Reported measurements

- Sb6Pb4S13 (P1): unit cell (lab-measured) 25.01 Å³ per atom
- TaAlO4 (Pbcn): unit cell (lab-measured) a = 4.473 Å, b = 11.308 Å, c = 4.775 Å, 10.06 Å³ per atom
- BaZnPb (P63/mmc): unit cell (lab-measured) a = 4.801 Å, c = 9.722 Å, 32.34 Å³ per atom
- C3H4O2 (P212121, 150 K): unit cell (lab-measured) a = 6.457 Å, b = 9.491 Å, c = 10.028 Å, 8.54 Å³ per atom
- Ni50Ti30Hf20 (P21/m): unit cell (lab-measured) a = 3.063 Å, b = 4.083 Å, c = 4.89 Å
- C11H7NO2 (P-1, 123 K): unit cell (lab-measured) 10.18 Å³ per atom
- ZrIn2 (I41/amd): unit cell (lab-measured) a = 4.385 Å, c = 27.23 Å
- Fe0.55Co0.45Ge2 (I4/mcm, 4.2 K): unit cell (lab-measured) a = 5.82 Å, c = 4.998 Å
- H2C3Br (Pbca, 250 K): unit cell (lab-measured) a = 7.835 Å, b = 15.27 Å, c = 11.684 Å, 14.56 Å³ per atom
- La2NiRuO6 (P21/c): unit cell (lab-measured) a = 5.569 Å, b = 5.598 Å
- Cs2S5 (P212121): unit cell (lab-measured) a = 6.78 Å, b = 7.148 Å, c = 18.48 Å, 31.99 Å³ per atom
- Nb3Rh0.5Au0.5 (Pm-3n): unit cell (lab-measured) a = 5.169 Å
- C3H5O3N (P21/c, 105 K): unit cell (lab-measured) 9.04 Å³ per atom
- BaFe2OSe2 (Pmmn, orthorhombic layered oxychalcogenide, 300 K): unit cell (lab-measured) a = 9.852 Å, b = 4.133 Å, c = 6.719 Å
- ZrH7CN4F5 (Pnma, 295 K): unit cell (lab-measured) a = 6.652 Å, b = 6.947 Å, c = 16.05 Å, 10.30 Å³ per atom
- YAs (Fm-3m): unit cell (lab-measured) a = 5.786 Å, 24.21 Å³ per atom